The band gap of K2BaP2S6 (4.1 eV) is narrower than that of Sn3PO4F3 (4.31 eV).